The band gap is 2.66 eV for K2Ag2SnS4, 3.97 eV for Sr0.98Ba0.02SnO3, 0.7 eV for Sr3AlSb3, 1.45 eV for Sr0.25Pb1.75GeSe4, 7.5 eV for SrCl2, 3.2 eV for Sr3Ti2O7, 0 eV for Sr, 4.4 eV for SrTa2O6 (orthorhombic), 2.14 eV for SrZnSnSe4 and 1.85 eV for Sr2F2Bi0.667S2.